Reported measurements

composition, source, unit cell
FeGe (P213), experimental, "a = 4.69 Å, 12.9 Å³ per atom"
"Ag3As0.075Sb0.925S3 (R3c, 299 K)", experimental, c = 8.72 Å
"GaH12C4NO (P21/c, 153 K)", experimental, 9.2 Å³ per atom
"C10H7NOS2 (P21/c, 120 K)", experimental, b = 7.02 Å
"InN (P63mc, wurtzite)", experimental, "a = 3.54 Å, c = 5.7 Å"
"HfZrTaNbC4 (Fm-3m, 99% dense)", experimental, a = 4.55 Å
Ti0.87Zr0.194Al0.936 (P4/mmm), experimental, c = 4.1 Å
"CdH10C6S2N4O (P2/c, 100 K)", experimental, 11.1 Å³ per atom
"La3Ni2O7 (Cmcm, bilayer Ruddlesden-Popper (2222), orthorhombic, 300 K)", experimental, "a = 20.55 Å, b = 5.45 Å, c = 5.4 Å"
"Ba0.5Sr0.5SnF4 (P4/nmm, 298 K)", experimental, "a = 4.27 Å, c = 11.41 Å"
BCl (P42/nmc), experimental, "a = 8.09 Å, c = 5.45 Å, 22.3 Å³ per atom"
"C5H2O3N2F2 (P21/c, 295 K)", experimental, 11.5 Å³ per atom
Li0.062Ni0.938O (Fm-3m), experimental, a = 4.17 Å
"C31H21NO2S (P-1, 150 K)", experimental, 13.3 Å³ per atom
La2Si3Ni (P6/mmm), experimental, a = 4.08 Å
Zn0.8979Fe0.1021S (P63mc), experimental, c = 6.28 Å
"AlB5H10C2N2O10 (Pc, 293 K)", experimental, 9.3 Å³ per atom
"(NH4)3TaO8 (I-42m, powder)", experimental, c = 8.61 Å
InSn2Bi3Se8 (C2/m), experimental, "a = 13.56 Å, b = 4.13 Å, c = 15.25 Å"
Fe2.76Al0.07O4 (Fd-3m), experimental, a = 8.37 Å
"C11H11ClS (P-1, 100 K)", experimental, 10.0 Å³ per atom
"Sc0.4Nb0.6Fe2 (P63/mmc, 300 K)", experimental, "a = 4.89 Å, c = 7.98 Å"
NaTeAu (P63/mmc), experimental, "a = 4.57 Å, c = 8.48 Å, 25.5 Å³ per atom"
LiCo0.25Mn1.75O4 (Fd-3m), experimental, a = 8.19 Å
ZrO2 (P21/c), experimental, "a = 5.15 Å, b = 5.2 Å, c = 5.32 Å"
BaHoFe2O5 (Pmma), experimental, "a = 8.02 Å, b = 3.85 Å, c = 7.54 Å, 12.9 Å³ per atom"
Ca3In2Si3O12 (Ia-3d), experimental, "a = 12.34 Å, 11.7 Å³ per atom"
"AuSn4 (Aea2, orthorhombic layered, Aba2, 300 K)", experimental, c = 11.67 Å
La2Co16.7Ta0.3 (R-3m), experimental, "a = 8.51 Å, c = 12.35 Å"
YAgTe2 (P-421m), experimental, a = 7.14 Å
LiDyO2 (P21/c), experimental, 13.2 Å³ per atom
"C7H7Cl2CuNO (P-1, 297 K)", experimental, 11.6 Å³ per atom